The valence and conduction bands of lutetium gallium garnet are separated by approximately 5.53 eV.

Going from LaNb3O9 to CsTaWO6, the band gap rises from 3.22 eV to 3.5 eV.

Another example is Y4O4Se2.83, with a band gap of 1.28 eV.

MgCu2O3 is a semiconductor with a band gap of 1.0 eV.

What is the band gap of Ba2Ca(BO2)6? It is 6.97 eV.

Sb4Cl2O5 is known to have a band gap of around 3.4 eV.

PbO (tetragonal) has a band gap of around 1.9 eV.

What is the band gap of strontium tin oxide (SrSnO3)? It is around 4.16 eV.

The conduction band of strontium pyroantimonate (Sr2Sb2O7) lies 4.0 eV above its valence band.